Table 5. Band-gap energy of some solids
Material	$E_g$ (eV)
NiPS₃	1.6
Sn₃PO₅F	3.62
FeP₄	0.32
Co(SiP)₃	1.46